Y4AlSiNO8's forbidden gap is 4.56 eV.

Consider Ag8SiSe6, which has a forbidden gap of about 0.97 eV.

Take the forbidden gap of Si to be 1.12 eV.

The conduction band of BaMg3SiN4 lies about 4.0 eV above its valence band.